Measured properties

Experiment gives Ni (Fm-3m, 303 K) an elastic constant C44 of 120.1 GPa.